How wide is the band gap in Ho2O3? It's about 5.3 eV. Sr2PbO4 exhibits a band gap of 1.75 eV. Ta2O5 has a band gap of approximately 4.0 eV. It takes 0.1 eV to lift an electron across the band gap of NaOsO3.